The energy gap is 2.0 eV for CsEuAsS3, 1.1 eV for EuGa2Te4, 1.26 eV for Eu4O4Se3 and 2.26 eV for ZnEuGeS4.